Table 8. Band gap of some solids
Material	E_g (eV)
CaMo₆S₈	0
molybdenum(IV) telluride	1.0
MoH₂Te₂O₈	3.39
Mo₄P₃	0
Mo0.5Ru0.5	0
OsMo	0